Reported measurements

When TaRu (P4/mmm) is measured, the unit cell is a = 3.053 Å, c = 3.389 Å, 15.79 Å³ per atom.
Researchers measured K2AgF4 (Cmce, 200 K) and found that its unit cell is a = 6.182 Å, b = 12.632 Å, c = 6.436 Å, 17.95 Å³ per atom.